| Compound | $E_g$ (eV) |
|---|---|
| La2Mn2Se2O3 | 1.38 |
| La3Ni4P4O2 | 0 |